Reported measurements

## Ba0.92Ni4Sb6.7Sn5.3 (Im-3, 99% dense, 295 K)
Measured results
shear modulus: 45.48 GPa

## Y2Si2O7 (C2/m)
Measured results
shear modulus: 65 GPa

## Ag (Fm-3m)
Measured results
shear modulus: 29.5 GPa

## B6O (R-3m, polycrystal)
Measured results
shear modulus: 206 GPa